Table 3. Gap of some solids
Material	E_g (eV)
Fe3Sc2Si5	0
scandium phosphate	7.2
scandium(III) bromide (ScBr3)	3.5
cerium scandate (CeScO3)	2.91
Ba3Sc2Ag2Se2O5	2.58
Tl4PbSe3	0.34